The band gap is 2.24 eV for Cu0.675Ga0.62Ge0.365S2, 0.14 eV for TaS3, 0.22 eV for Bi2Te2S, 0.9 eV for IrS2, 0.1 eV for FeS and 2.25 eV for Hg3S2I2.